In the laboratory, KScS2 (R-3m) shows a unit cell of c = 21.72 Å.